[measured] ScF3 (Pm-3m, 298.15 K): formation enthalpy = -1629 kJ/mol
[measured] AuSn2 (Pbca, by solution calorimetry): formation enthalpy = -42.5 kJ/mol
[measured] Ce3Al (P63/mmc, powder, 300 K): formation enthalpy = -108 kJ/mol
[measured] Li3In2 (R-3m, 298 K): formation enthalpy = -130.5 kJ/mol
[measured] YOF (R-3m, powder, 298 K): formation enthalpy = -1235 kJ/mol
[measured] PtSb2 (Pa-3, powder): formation enthalpy = -159.6 kJ/mol
[measured] MnSO4 (Cmcm, powder, 298.15 K): formation enthalpy = -1066 kJ/mol
[measured] HoFeO3 (Pnma): formation enthalpy = -1389 kJ/mol
[measured] Ce2O3 (P-3m1, powder, 298 K): formation enthalpy = -1813 kJ/mol
[measured] Co2TiSi (Fm-3m, powder, 298 K): formation enthalpy = -245.6 kJ/mol
[measured] Al21Pt8 (I41/a): formation enthalpy = -2088 kJ/mol
[measured] ScAu4 (I4/m): formation enthalpy = -286.5 kJ/mol